Reported measurements

Measurements on Hf3Si2 (P4/mbm, polycrystal) yield a melting point of 2753 K. By experiment, one obtains for InTe (I4/mcm) a melting point of 968 K. By experiment, one obtains for LaS (Fm-3m) a melting point of 2473 K. Measurements on Na2CrO4 (P63/mmc) yield a melting point of 1065 K. Measurements on Al2La (Fd-3m) yield a melting point of 1678 K. Measurements on MnAl2O4 (Fd-3m) yield a melting point of 2108 K. By experiment, one obtains for CeSF (P4/nmm) a melting point of 1683 K. Measurements on C6H4N2O (P21/c) yield a melting point of 496 K. Measurements on ZnO (P63mc) yield a melting point of 2248 K. By experiment, one obtains for SrCl2 (Fm-3m) a melting point of 1147 K. Measurements on K2SiO3 (P21/c) yield a melting point of 1249 K. By experiment, one obtains for KH3F4 (R-3c) a melting point of 339 K.